The band gap is 2.36 eV for Na2ZnGe2Se6, 0.22 eV for Cu2CeSe3, 1.09 eV for CuInS0.8Se1.2, 0 eV for Nb2Se3, 0.27 eV for Bi2Se3 and 2.58 eV for Ba3SiSe5.